Table 3. Bandgap of some solids
Material	Eg (eV)
Ba₂CaWO₆	3.6
CaSnN₂	2.3